Some typical values of the bandgap are 8.18 eV for RbBe2BO3F2, 4.7 eV for LiTaO3, 3.31 eV for Ag2SO3 and 2.06 eV for Sr2FeNbO6.